Na2TbO3 (C2/c) | lab-measured | unit cell 13.25 Å³ per atom
CeTa3O9 (C2/m) | lab-measured | unit cell 12.00 Å³ per atom
C9H7NS2 (P21/c, 295 K) | lab-measured | unit cell 11.28 Å³ per atom
Co0.8Zn0.2Fe2O4 (Fd-3m) | lab-measured | unit cell a = 8.39 Å
LaRu2B2 (F222, powder, LaRu2B2-type orthorhombic) | lab-measured | unit cell a = 6.44 Å, b = 9.222 Å, c = 10.157 Å
Sm0.4Ca0.6MnO3 (Pnma, ceramic, orthorhombic perovskite, Pnma setting, 300 K) | lab-measured | unit cell b = 7.532 Å, c = 5.387 Å
CuBr (F-43m) | lab-measured | unit cell a = 5.696 Å, 23.09 Å³ per atom
NaB2H14C3NO (P-1, 193 K) | lab-measured | unit cell 9.17 Å³ per atom
LiMgSnAu (F-43m) | lab-measured | unit cell a = 6.465 Å, 16.89 Å³ per atom
ThNi (Pnma) | lab-measured | unit cell a = 14.15 Å, b = 4.31 Å, c = 5.73 Å, 21.84 Å³ per atom
Ni2InSbO6 (R3, powder, trigonal corundum-related Ni3TeO6 type, hexagonal setting, 295 K) | lab-measured | unit cell a = 5.217 Å, c = 14.017 Å
UCuPO (P4/nmm) | lab-measured | unit cell c = 8.233 Å
UFe6Ga6 (Immm, powder) | lab-measured | unit cell b = 8.548 Å
Ce0.7Nd0.3O1.85 (Fm-3m, 293 K) | lab-measured | unit cell a = 5.467 Å
H4C3S2N (P21/c, 293 K) | lab-measured | unit cell 12.12 Å³ per atom
Y4GaSbS9 (Aea2, 293 K) | lab-measured | unit cell a = 13.48 Å, b = 13.79 Å, c = 13.99 Å, 21.67 Å³ per atom
Ba2Mn2Sb2O (P63/mmc) | lab-measured | unit cell a = 4.71 Å, c = 20.04 Å, 27.50 Å³ per atom
H2C6SBr2N2 (P21/c, 296 K) | lab-measured | unit cell 15.31 Å³ per atom
Ag0.05Sb0.05Pb0.9Te (Fm-3m, rocksalt, Ag/Sb/Pb disordered on 4a, 298 K) | lab-measured | unit cell a = 6.459 Å
Bi3H6C3S3O14 (P21, 150 K) | lab-measured | unit cell 12.84 Å³ per atom
Cd0.97Bi0.03O (Fm-3m) | lab-measured | unit cell a = 4.691 Å
Ba2NaReO6 (Fm-3m) | lab-measured | unit cell a = 8.278 Å, 14.18 Å³ per atom
YFeB4 (Pbam, 100 K) | lab-measured | unit cell b = 11.416 Å
Cu2GeSe3 (Imm2, polycrystal) | lab-measured | unit cell a = 11.865 Å, b = 3.953 Å, c = 5.492 Å